Bi8Te9 (R-3m, powder) by measurement -> unit cell a = 4.425 Å
Eu2Rh5B4 (Fmmm) by measurement -> unit cell a = 5.492 Å, b = 9.914 Å, c = 11.237 Å
PrRu4P12 (Im-3, filled skutterudite, 300 K) by measurement -> unit cell a = 8.042 Å
BaFe2As2 (Fmmm, powder, orthorhombic antiferromagnetic, 5 K) by measurement -> unit cell a = 5.616 Å, b = 5.571 Å, c = 12.943 Å
C31H27NO (P1, 293 K) by measurement -> unit cell 9.54 Å³ per atom
CaP2H6O9 (P-1) by measurement -> unit cell 10.47 Å³ per atom
H4PbC6BrNO2 (C2/c, 296 K) by measurement -> unit cell 13.16 Å³ per atom
TaN (P63/mmc) by measurement -> unit cell a = 3.048 Å, c = 4.918 Å, 9.89 Å³ per atom